Some typical values of the forbidden gap are 0.28 eV for ErPdSb and 0 eV for EuAu5.